Forbidden gap
- Gd₂MoO₆: 3.28 eV
- gadolinium stannate (Gd₂Sn₂O₇): 4.9 eV
- GdScS₃: 2.1 eV
- gadolinium gallium garnet (Gd₃Ga₅O₁₂): 5.7 eV
- Gd₃Sc₂Ga₃O₁₂: 6.4 eV
- GdBrH₂: 2.66 eV
- gadolinium oxyorthosilicate (Gd₂SiO₅): 5.95 eV
- GdRh₂Si₂: 0 eV
- elemental gadolinium: 0 eV
- Gd₄GaSbS₉: 2.41 eV